CuTeCl's band gap is 1.4 eV. With a band gap of 3.9 eV, SnCl₂ is a wide-gap material. Take the band gap of Cs3Sb0.96Bi1.04Cl9 to be approximately 2.83 eV. The accepted value for the band gap of HgCl₂ is 4.4 eV. For ThNCl, the band gap is approximately 3.79 eV. KCl's band gap is approximately 8.5 eV. AgCl has a band gap of 3.2 eV. K₂SbF₂Cl₃ has a 4.01 eV band gap. The accepted value for the band gap of CsPbBr0.3Cl2.7 is 2.86 eV. SiH0.8O0.1Cl0.1 has a 2.53 eV band gap.